The forbidden gap is 1.8 eV for GdFe2BiO6, 4.7 eV for BaLa2ZnO5, 1.43 eV for CaFeOS, 7.1 eV for GaPO4, 2.5 eV for C14H14N2O2, 3.8 eV for RbWTaO6, 3.29 eV for TmCrO3, 7.6 eV for SrAl12O19, 3.69 eV for NaEr(MoO4)2 and 0 eV for LaNiAsO.